For K2EuGeSe5, E_g = 1.84 eV.

HoMo6Se8 is a metal, with no band gap.

Ba4Ga4SnSe12's band gap is about 2.16 eV.

The valence and conduction bands of CuGa0.75In0.25Se2 are separated by 1.46 eV.

MgGa2Se4 (I-4) is a semiconductor with a band gap of around 2.96 eV.

The conduction band of Cu3SbSe3 lies 0.95 eV above its valence band.